Ir₂Y₃ is a metal, with no bandgap. NpIr₂ has a bandgap of 0 eV. It is a metal.